Table 3. Forbidden gap of some solids
Material	Eg (eV)
Bi4O7	1.82
caesium bismuth telluride	0.1
PbBi2O6	1.92
Hg4BiS2Cl5	2.52
BiCuSO	1.07
bismuth dioxide (BiO2)	2.0